Measured properties

formula, source, value [GPa]
"V2O3 (R-3c, powder, 295 K): Pressure at which corundum-type V2O3 begins to transform to a monoclinic (C2/c) phase on compression at room temperature; the sluggish transition is complete at 50.3 GPa", measured, 30.4
"Ca2SnO4 (Pbam, powder, 295 K): Highest pressure reached in room-temperature compression, up to which the orthorhombic Pbam structure persists with no phase transition seen (a lower bound on any transition pressure; the medium is quasi-hydrostatic only to about 10 GPa)", measured, 19.86
Cd (P63/mmc): Pressure up to which Cd is observed to keep the hcp structure on compression (a lower limit on its stability; no transition seen), measured, 174
"Sr2CaCu2(BiO4)2 (I4/mmm, powder): Resistance of the cell volume to quasi-hydrostatic pressure: zero-pressure bulk modulus K0 = -V dP/dV (positive means the cell shrinks), from a Vinet fit to cell volumes between ambient pressure and 23 GPa, with K0' = 4.9", measured, 70.5
"Hg3Te2Cl2 (I213, cubic I2_13 to rhombohedral R3, 300 K): I2_13 (phase I) to polar R3 (phase II), in helium", measured, 15.5
"Li3P (P63/mmc, powder, hexagonal Na3As-type to cubic Li3Sb-type, 300 K): P63/mmc to Fm-3m on compression", measured, 6
"YVO4 (I41/amd): Pressure at which zircon-type YVO4 (I41/amd) transforms to the scheelite type (I41/a) on compression, seen as a sudden drop of the band gap", measured, 7.4
"GaN (P63mc, 300 K): Pressure at which wurtzite GaN transforms to the rocksalt structure on compression at 300 K", measured, 47
"Al (Fm-3m): Onset pressure of the fcc to hcp transition of Al under nanosecond ramp compression, which also heats the sample (lowest stress at which hcp is seen; uncertainty 9 GPa)", measured, 216
"As (Cmce): Zero-pressure bulk modulus of arsenic in the rhombohedral R-3m (A7, grey) structure, from a third-order Birch-Murnaghan fit over 0-26.5 GPa at room temperature (B0' = 6.2); the value of that phase itself, not a difference from Cmce black arsenic", measured, 41.2
"Al (Fm-3m, polycrystal, 295 K): Onset pressure of the hcp to bcc transition of Al on static compression at room temperature, inferred from the splitting of the hcp 002 reflection (hcp persists to 370 GPa)", measured, 320
"ReB2 (P63/mmc, 295 K): Young's modulus E33 = 1/S33 along [0001], in the small-strain limit: the uniaxial tensile stress along c per unit tensile strain of c, with the basal plane free to relax", measured, 943.6
"SiNi (Pnma, powder): Zero-pressure bulk modulus K0 = -V dP/dV of MnP-type (Pnma) NiSi at room temperature, from a Birch-Murnaghan fit to cell volume against pressure with K0' fixed at 4 and V0 fixed at 12.1499 A^3 per atom (uncertainty 3 GPa; positive means the volume shrinks under pressure)", measured, 165
CePt3Si (P4mm): critical pressure at which antiferromagnetism disappears, measured, 0.6
"BaO2 (I4/mmm, powder, tetragonal CaC2-type to orthorhombic Cmmm, 300 K): I4/mmm to Cmmm, two-phase coexistence near this pressure", measured, 37
"Na(SnAs)2 (R-3m, powder): Pressure at which rhombohedral (R-3m) NaSn2As2 begins to transform to a monoclinic phase on compression (approximate onset; the two phases coexist above it)", measured, 11.6
"CO2 (Pa-3, 300 K): Adiabatic bulk modulus of CO2-I under a pressure of 1.74 GPa at 300 K (the value itself, which rises with pressure)", measured, 15.15
"Sn(PbO2)2 (P42/mbc): Approximate pressure above which Pb2SnO4 can no longer be described as tetragonal P42/mbc and only orthorhombic Pbam fits (a lengthens, b shortens); at ambient pressure both groups fit", measured, 0.5
"MgSO4 (Cmcm, powder, 295 K): Zero-pressure isothermal bulk modulus K0 = -V dP/dV of alpha-MgSO4, from a third-order Birch-Murnaghan fit to only three volumes between 0 and 6.36 GPa at room temperature (no uncertainty available)", measured, 64.11
"NdVO4 (I41/amd, zircon): zircon to monazite", measured, 6
"CaTiSiO5 (P21/c, powder, titanite P21/a to A2/a, 300 K): P21/a to A2/a transition", measured, 3.6
"Al2O3 (R-3c, powder, corundum to Rh2O3 (II) type): corundum to Rh2O3 (II), onset on compression with laser heating; kinetically hindered", measured, 96
"SnTe (Fm-3m, 295 K): Pressure at which SnTe, rocksalt at ambient pressure, transforms to the CsCl-type (Pm-3m) phase on compression at room temperature; it is reached from intermediate orthorhombic Cmcm/Pnma phases that form at about 3 GPa, not directly from rocksalt", measured, 23
"Ba2YHO3 (P4/nmm, powder, anion-ordered Ruddlesden-Popper-type layered perovskite, tetragonal, 300 K): first structural transition, assigned to B1-B2 reordering in the hydride-rich layer; observed between 9 and 13 GPa", measured, 10